cadmium difluoride
Forbidden gap: 8.0 eV

Cd₃Se₃O₁₀
Forbidden gap: 4.39 eV

cadmium(II) telluride
Forbidden gap: 1.48 eV

SrCdSnS₄
Forbidden gap: 2.05 eV

cadmium chromium sulfide
Forbidden gap: 1.6 eV

Cd₅Te₄Se
Forbidden gap: 1.43 eV

CdTm₂S₄
Forbidden gap: 2.4 eV

cadmium germanium diphosphide (CdGeP₂)
Forbidden gap: 1.8 eV

CsCdCeSe₃
Forbidden gap: 2.4 eV

CdAg
Forbidden gap: 0 eV